Some typical values of the forbidden gap are 2.3 eV for Nb2Sn2O7, 3.3 eV for BaBi4Ti4O15, 2.24 eV for Sr2FeGe2S6O, 4.76 eV for Zn0.4Mg0.6WO4, 3.26 eV for SbO2 and 1.5 eV for LaZnPO.